For CsHgSbSe₃, Eg = 1.65 eV. The accepted value for the bandgap of Cs₂Ga₂Se₅ is about 2.08 eV. The bandgap of LaFS0.25Se0.75 is approximately 2.28 eV. Another example is Cu2GeS1.2Se1.8, with a bandgap of approximately 1.26 eV. The bandgap of RhSe₂ is 0.6 eV. How wide is the bandgap in AgInSe₂? It's 1.23 eV. CuSe₂ is a metal (Eg = 0 eV). Cd₃Se₃O₁₀ exhibits a bandgap of 4.39 eV. In1.6Ga0.4HgSe4 is known to have a bandgap of approximately 1.69 eV. How wide is the bandgap in SnS1.4Se0.6? It's around 1.65 eV.